Experimental results

Experiment gives Ca0.9Sr0.1TiGeO5 (P21/c, 298 K) a unit cell of a = 6.663 Å.

Experiment gives Cs2NaVCl6 (Fm-3m) a unit cell of a = 10.35 Å.

Experiments find that Ca4GeN4 (P21/c) has a unit cell of a = 9.282 Å, b = 6.043 Å, c = 11.161 Å.

Experiment gives SmGa2S4 (Fddd) a unit cell of a = 20.745 Å, b = 20.464 Å, c = 12.236 Å.

Experiment gives Ge0.84Sn0.16 (P63/mmc, 6-layer polytype) a unit cell of a = 4.092 Å, c = 20.081 Å.

Experiments find that MnSbPt (F-43m) has a unit cell of a = 6.195 Å, 19.81 Å³ per atom.

Experiments find that La4Ni3O8 (I4/mmm, 295 K) has a unit cell of a = 3.97 Å, c = 26.092 Å.

Experiments find that Sr2IrO4 (I41/acd, powder, tetragonal layered perovskite, 298 K) has a unit cell of c = 25.74 Å.

Experiment gives GeO2 (P3121) a unit cell of a = 4.989 Å, c = 5.653 Å.

Experiment gives BaEu2ZnO5 (Pnma, powder, orthorhombic green phase (BaY2CuO5 type), (Pbnm setting) a unit cell of a = 7.179 Å, b = 12.536 Å, c = 5.791 Å.

Experiments find that H8OsC6N4Cl4 (P-1, 100 K) has a unit cell of 12.45 Å³ per atom.

Experiment gives V3H18C5Se6N2O21 (P1, 100 K) a unit cell of 10.78 Å³ per atom.